With a band gap of 6.0 eV, Ca₃Al₂Ge₃O₁₂ is an insulator. With a band gap of approximately 3.55 eV, Ca₃V₂O₈ is a wide-gap material.